Ga0.832In0.168As0.134Sb0.866
Band gap: 0.56 eV

Mg2In
Band gap: 0 eV

InMg3
Band gap: 0 eV

Ga0.85In0.15Se
Band gap: 1.89 eV

Ba2InSbSe5
Band gap: 1.92 eV

AgInSe2
Band gap: 1.23 eV